AgAs2La
Band gap: 0 eV

AgBi(PSe3)2
Band gap: 1.4 eV